Measured properties

Q: What ordered moment has been measured for Pr3Fe3Sb7 (P63/m, powder, for Pr, 7 K)?
A: 2.1 μB.

Task: give the experimental result for RbMnSb (P4/nmm, at 9.9 K, by neutron diffraction, for Mn).
Answer: ordered moment 4.22 μB

Task: give the experimental result for CsMnSb (P4/nmm, at 10 K, by neutron diffraction, for Mn).
Answer: ordered moment 4.31 μB

Q: What ordered moment has been measured for Mn3RhGe (P213, powder, for Mn, 1.5 K)?
A: 3.07 μB.

Task: give the experimental result for In0.89Fe0.11Sb (F-43m, zinc blende, for Fe, 10 K).
Answer: ordered moment 3.22 μB

Task: give the experimental result for NiS2 (Pa-3, at 1.5 K, by neutron diffraction, on a powder, for Ni).
Answer: ordered moment 1.2 μB

Q: What ordered moment has been measured for UN (Fm-3m, for U)?
A: 0.75 μB.

Q: What ordered moment has been measured for CuF2(H2O)2(C4H4N2) (P21/c, at 0.3 K, by neutron diffraction, on a deuterated crystal, for Cu)?
A: 0.6 μB.